Nb3Se12I has a 0.2 eV gap. SnI2 exhibits a gap of around 2.4 eV. Rb2SnBr5.5I0.5 is a semiconductor with a gap of about 2.29 eV. Sc(IO3)3 is a wide-gap material with a gap of about 4.52 eV.